composition	unit cell (experimental)
TiC0.89N0.11 (Fm-3m, 298 K)	a = 4.314 Å
Sr2CrWO6 (I4/m, powder, 10 K)	a = 5.526 Å, c = 7.814 Å
Al2SiO5 (P-1, kyanite, 298 K)	b = 7.852 Å, c = 5.572 Å
LaYbS3 (Cmcm)	a = 3.924 Å, b = 12.632 Å, c = 9.514 Å, 23.58 Å³ per atom
ZrAl3 (I4/mmm)	a = 3.998 Å, c = 17.28 Å, 17.26 Å³ per atom
Tl2Hg3Se4 (C2/c, 293 K)	27.26 Å³ per atom
Nd3Si2S8Br (C2/c)	22.97 Å³ per atom
Sr2Ni0.8Zn0.2TeO6 (C2/m)	c = 5.627 Å
Mn(IO3)2 (P21, powder)	a = 11.268 Å, b = 5.05 Å, c = 11.261 Å
Hf2GaSb3 (P-4m2, powder)	a = 3.898 Å, c = 8.627 Å
CoCr0.5Dy0.1Fe1.4O4 (Fd-3m)	a = 8.372 Å
KV2H6C2P2O10 (P-1, 293 K)	11.66 Å³ per atom
FeH8N3O13 (P21/c, 100 K)	10.06 Å³ per atom
Ca2Nb2O7 (P21)	12.75 Å³ per atom
BaErAgS3 (C2/m)	24.02 Å³ per atom
KCeS2 (R-3m)	a = 4.228 Å, c = 21.8 Å
NdP5O14 (P21/c, 150 K)	12.80 Å³ per atom
SiP2O7 (P63, powder)	a = 4.716 Å, c = 11.917 Å
Na2FeH4C5(N2O)3 (Pnnm)	b = 11.8 Å
SbMo2S2 (P21/m)	18.68 Å³ per atom
Ba2ZnReO6 (Fm-3m, powder, 295 K)	a = 8.115 Å
PbS (Fm-3m, 200 K)	a = 5.924 Å, 25.98 Å³ per atom
Rb3InP2 (P-1)	a = 9.397 Å, b = 12.5 Å, c = 15.927 Å
Lu(SiIr)2 (I4/mmm)	a = 4.031 Å, c = 9.807 Å